Eg(Zn0.76Ga0.24N0.24O0.76) = 2.83 eV. C₁₄H₁₄N₂O₂ is a semiconductor with a bandgap of around 2.5 eV. Take the bandgap of Ca₅Bi₂(NH)₂ to be around 0.94 eV. Another example is titanium(IV) nitride (Ti₃N₄), with a bandgap of about 0.93 eV.